The band gap is 2.25 eV in Hg3S2I2, against 0.14 eV in KHgAs. How wide is the band gap in K2HgSnSe4? It's 2.01 eV. The band gap in Tl2Hg3Se4 amounts to approximately 1.57 eV. The accepted value for the band gap of K2Hg3Sn2S8 is around 2.4 eV. CdHgC4(SN)4 is characterized by a band gap of 3.27 eV. Mercuric sulfide (HgS)'s band gap is approximately 2.0 eV. For Hg3AsS4Cl, Eg = 2.41 eV. Hg3Mg5 has a band gap of 0 eV. It is a metal. The conduction band of Cs4HgSe4HO0.5 lies 1.7 eV above its valence band.